Nickel disulphide ($E_g$ = 0.27 eV) is a narrow-gap material. LaNi₁₂B₆ has a band gap of 0 eV. It is a metal. Ni₃Th₇ is a metallic conductor, and has no band gap. The band gap of SrNi₂Ge₂ is 0 eV, as it is metallic. With a band gap of around 2.0 eV, Ni(CN)₂ is a semiconductor. LaNiAsO is a metallic conductor, and has no band gap.